With a band gap of around 2.21 eV, GdFeO₃ is a semiconductor.

It takes 1.2 eV to lift an electron across the band gap of GdMnO₃.

LiGaO₂ possesses a band gap of about 5.6 eV.

What is the band gap of BaV₂SeO₈? It is 2.13 eV.